| Crystal | E_g (eV) |
|---|---|
| Hg₃Se₂Cl₂ | 3.2 |
| Rb₂ZrCl₄Br₂ | 3.78 |
| tungsten(VI) dichloride dioxide (WO₂Cl₂) | 2.8 |
| thorium nitride chloride | 3.79 |